Rb1.56Ni0.78Ti7.22O16 is known to have a bandgap of 2.45 eV. E_g(Rb₂PtI₆) = 1.33 eV.